Hg5Tl7 is a metal, with no energy gap.

Take the energy gap of AgTlTe2 to be around 0.6 eV.

Another example is TlDyP2Se6, with an energy gap of approximately 2.03 eV.

What is the energy gap of AuTl2? It has none, as it is a metal.

TlV6S8 is a metal ($E_g$ = 0 eV).

For Tl, the energy gap is zero.

The conduction band of AgTlS2 lies about 1.1 eV above its valence band.

TlS is known to have an energy gap of around 0.9 eV.

Tl6SeI4 is a semiconductor. Its energy gap is 1.86 eV.

Consider Tl3Bi3(PS4)4, which has an energy gap of 1.88 eV.